Band gap
- InTl: 0 eV
- Tl₂SiS₃: 2.6 eV
- thallium gallium selenide: 1.93 eV
- Tl₂Ge₂Se₅: 2.0 eV
- TlSn₂I₅: 2.14 eV
- TlSbP₂Se₆: 1.68 eV